Band gap
- InMo3Se3: 0 eV
- GaMo3: 0 eV
- Mo: 0 eV
- Pb2MoO5: 4.25 eV
- AgLu(MoO4)2: 3.08 eV
- Tl2Mo6Se6: 0 eV